{"formula": "Ge (Fd-3m, 295 K)", "source": "experimental", "electron mobility [cm²/(V s)]": 3900}
{"formula": "Ta3N5 (Cmcm, film, 4.7e+18 carriers per cm³, Hall, 295 K)", "source": "experimental", "electron mobility [cm²/(V s)]": 2.9}
{"formula": "La0.03Sr0.97SnO3 (Pnma, film, 200 nm, 2.3e+20 carriers per cm³, Hall, 295 K)", "source": "experimental", "electron mobility [cm²/(V s)]": 51}
{"formula": "BaSi2 (Pnma, film, 250 nm, 5e+15 carriers per cm³, Hall, 300 K)", "source": "experimental", "electron mobility [cm²/(V s)]": 816}
{"formula": "PbS0.6Se0.4 (Fm-3m, 2.3e+18 carriers per cm³, Hall, 295 K)", "source": "experimental", "electron mobility [cm²/(V s)]": 580}
{"formula": "Cd2SnO4 (Fd-3m, film, 2e+20 carriers per cm³, Hall, 295 K)", "source": "experimental", "electron mobility [cm²/(V s)]": 65}
{"formula": "CdGeP2 (I-42d, 295 K)", "source": "experimental", "electron mobility [cm²/(V s)]": 100}
{"formula": "PbTe (Fm-3m, Hall, 295 K)", "source": "experimental", "electron mobility [cm²/(V s)]": 1600}
{"formula": "CdSnAs2 (I-42d, 295 K)", "source": "experimental", "electron mobility [cm²/(V s)]": 12000}
{"formula": "Ag2Se (P212121, polycrystal, Hall, 295 K)", "source": "experimental", "electron mobility [cm²/(V s)]": 1500}
{"formula": "Zn(SbO3)2 (P42/mnm, 5e+17 carriers per cm³, Hall, 295 K)", "source": "experimental", "electron mobility [cm²/(V s)]": 30}
{"formula": "KTaO3 (Pm-3m, Hall, 295 K)", "source": "experimental", "electron mobility [cm²/(V s)]": 30}
{"formula": "Al1.92In2.08Sb3As (F-43m, 1.6e+17 carriers per cm³, Hall, 295 K)", "source": "experimental", "electron mobility [cm²/(V s)]": 700}